Reported measurements

- CaCrSi4O10 (P4/ncc): unit cell (experimental) a = 7.377 Å, c = 15.123 Å, 12.86 Å³ per atom
- Li6TeO6 (R-3): unit cell (experimental) a = 7.92 Å, c = 6.964 Å, 9.70 Å³ per atom
- Fe3C (Pnma, 80 K): unit cell (experimental) a = 5.084 Å, b = 6.739 Å, c = 4.514 Å, 9.67 Å³ per atom
- Cs4PbI6 (R-3c, powder): unit cell (experimental) a = 14.558 Å, c = 18.3 Å
- NiH10C5N2O8 (P-1, 200 K): unit cell (experimental) 9.37 Å³ per atom
- Ca10Si3Pt7 (P63/mcm, 293 K): unit cell (experimental) a = 8.774 Å, c = 13.826 Å, 23.04 Å³ per atom
- Na6MgS4O16 (P21/c): unit cell (experimental) 12.57 Å³ per atom
- SnNb2O6 (C2/c, film, 20 nm): unit cell (experimental) b = 4.9 Å, c = 5.6 Å
- Zr3TiN4 (Fm-3m): unit cell (experimental) a = 4.51 Å
- TbCrO4 (I41/amd): unit cell (experimental) a = 7.17 Å, c = 6.294 Å, 13.48 Å³ per atom
- Rb3GaP2 (Pbca): unit cell (experimental) a = 14.634 Å, b = 24.893 Å, c = 9.163 Å
- C5H12PN2F5 (Cc, 173 K): unit cell (experimental) 9.04 Å³ per atom